It takes 2.12 eV to lift an electron across the bandgap of ferrous orthotitanate. BaTi(PO4)2 is characterized by a bandgap of 3.8 eV. For titanium(II) hydride, the bandgap is zero. Calcium titanate is a wide-gap material. Its bandgap is around 3.5 eV. With a bandgap of 0.1 eV, Hf0.3Ti0.7Se2 is a narrow-gap material. What is the bandgap of ThNiAsN? It has none, as it is a metal. For thorium monosulfide (ThS), the bandgap is zero. Pt5Th is a metallic conductor, and has no bandgap. The bandgap of ThRh3 is 0 eV, as it is metallic. Ir2Si2Th is metallic, so its bandgap is 0 eV.